[experimental] BaZnF4 (Cmc21, along c): electric polarisation = 9.7 μC/cm²